Reported measurements

LaCrSb3 (Pbcm): Upper magnetic transition temperature of single-crystal LaCrSb3 with V on 52% of the Cr sites, into a non-ferromagnetic, possibly glassy state (ferromagnetic below 133 K without V) | experimental | value 14 K
Ca3MnCoO6 (R-3c, polycrystal): Antiferromagnetic ordering (Neel) temperature with 25% of the Mn replaced by Co (Ca3Co1.25Mn0.75O6), up from 13 K in stoichiometric Ca3CoMnO6 | experimental | value 18 K
Zr(MnSn)6 (P6/mmm): Néel temperature (antiferromagnetic order) of ZrMn6Sn6 with no In, the reference for the series ZrMn6Sn6-xInx | experimental | value 580 K
GdCo5 (P6/mmm): Curie temperature (ferrimagnetic order dominated by the Gd sublattice) of GdNi5, with all the Co replaced by Ni, down from about 1000 K in GdCo5 | experimental | value 32 K
Fe (Fm-3m): Curie temperature of the ferromagnetic order in fcc Fe with 49 at.% of the atoms replaced by Cu (random solid solution) | experimental | value 513 K
ZnCu2GeSe4 (I-42m, powder): Cu/Zn order-disorder temperature of Cu2ZnGeSe4: on heating, the partly ordered kesterite (I-4) becomes fully Cu/Zn-disordered over the 2c and 2d sites in the z = 1/4 and 3/4 planes (second order, with Cu vacancies appearing at the same time) | experimental | value 473 K
GeTe (R3m, polycrystal): Ferroelectric (polar rhombohedral to cubic) transition temperature of undoped GeTe, the zero-In reference point of a series doped with In as In2Te3 | experimental | value 683 K
Ti (P6/mmm): Superconducting transition temperature of omega-Ti at 99 GPa, from the drop in electrical resistance; it rises with pressure, from about 3.5 K at 54 GPa | experimental | value 10.2 K
MgV2O4 (Fd-3m, powder): Spin-glass transition temperature of MgVFeO4, i.e. MgV2O4 with half of the V atoms replaced by Fe (x = 0.5); the unsubstituted MgV2O4 of the same study stayed paramagnetic down to 3 K | experimental | value 194 K
CrSiTe3 (R-3): Ferromagnetic Curie temperature of CrSiTe3 with about 17% of the Si replaced by Ge (Cr0.96Ge0.17Si0.82Te3), from the zero-field specific-heat peak; up from 32.68 K undoped | experimental | value 33.17 K
Gd2SeO2 (P-3m1): Antiferromagnetic ordering (Neel) temperature of unsubstituted Gd2O2Se (x = 0, no Se replaced by S), from the zero-field specific-heat peak; a second antiferromagnetic transition follows at 2.11 K | experimental | value 6.22 K
MnTe2 (Pa-3, powder): Néel temperature of MnTe2 at ambient pressure, below which the Mn moments order as a type-I antiferromagnet (k = (1,0,0), non-collinear triple-k); uncertainty 2 K | experimental | value 88 K
BaLa(CoO3)2 (P4/mmm, polycrystal): Curie temperature of La/Ba layer-ordered LaBaCo2O6: the Co spins order ferromagnetically (parallel) on cooling from the paramagnet; neutron diffraction shows no antiferromagnetic peaks | experimental | value 175 K
MoN (P-6m2, powder): Superconducting transition temperature of nitrogen-ordered P63mc MoN, up from 4 K in nitrogen-disordered MoN with the small WC-sized cell | experimental | value 12.1 K
BaMnF4 (Cmc21): Néel temperature of BaMnF4, below which the Mn spins order antiferromagnetically, with two-dimensional magnetic character in the sheets normal to the long b axis | experimental | value 26 K
EuAl4Si2Rh (P4/mmm): Néel temperature (paramagnetic to incommensurate antiferromagnetic order) with all of the Rh in EuRhAl4Si2 replaced by Ir; it rises to this value from 11.7 K in the unsubstituted crystal | experimental | value 14.7 K